Another example is Zn0.05Cd0.95S, with an energy gap of approximately 2.48 eV.

For manganese thiogallate (MnGa2S4), the energy gap is 3.47 eV.

For Zn2In2S5, E_g = 2.62 eV.

The accepted value for the energy gap of CuInS0.4Se1.6 is 0.99 eV.

HfS0.4Se1.6 has a 1.35 eV energy gap.

How wide is the energy gap in ZnDy2S4? It's approximately 3.1 eV.

LiMo6S8 has no energy gap: it is a metal.

NaMo6S8 is a metallic conductor, and has no energy gap.

Another example is calcium thiogallate (CaGa2S4), with an energy gap of around 4.2 eV.

Cu2ZnGeS4 (orthorhombic) is a semiconductor whose energy gap is 2.1 eV.